How wide is the band gap in AgYSiS4? It's 3.18 eV.

Consider Mn15Si26, which has a band gap of approximately 0.7 eV.

Mn4Si7 is a semiconductor. Its band gap is about 0.6 eV.

For FeSi2, Eg = 0.85 eV.